Measured properties

Si2W (I4/mmm, film, 1273 K): Solid solubility limit of arsenic in WSi2 at 1000 °C (maximum dissolved As concentration), estimated from the dopant redistribution in an annealed WSi2 film on polycrystalline silicon | lab-measured | value 1.6 10^19 atoms/cm3